NiZr is a metallic conductor, and has no bandgap. Zr5Ge3 is metallic, so its bandgap is 0 eV. Another example is ZrSiO4, with a bandgap of around 6.5 eV. Ba2ZnCu2(SeO)2 is known to have a bandgap of around 2.22 eV.